CH6BF4N3 is an insulator whose band gap is approximately 6.42 eV.

KF is an insulator with a band gap of 10.8 eV.

For Ba5(BO3)3F, the band gap is 5.3 eV.

Sr2SnS3F2's band gap is approximately 3.06 eV.